The gap is 0 eV for UIr2, 0 eV for LiGa2Ir, 0 eV for Ir3Y, 0 eV for IrLaSi2, 0 eV for YIr2Si2 and 2.4 eV for TaIrSn.